What is the band gap of Tl2SnHgSe4? It is 1.26 eV. Consider CsHgYSe3, which has a band gap of around 2.54 eV. The band gap of BaCdGeSe4 is around 1.77 eV. Copper germanium selenide is characterized by a band gap of about 0.78 eV.